Some typical values of the band gap are 8.2 eV for MgBr2, 2.33 eV for Pb3.0SBr2.6I1.5, 2.42 eV for CsSnBrCl2 and 7.6 eV for LiBr.